What is the band gap of Ni3Bi2S2? It has none, as it is a metal.

What is the band gap of Bi2O3 (α)? It is about 2.85 eV.

$E_g$(Ge3Bi2Te6) = 0.24 eV.

CsBiGeS4 possesses a band gap of 2.28 eV.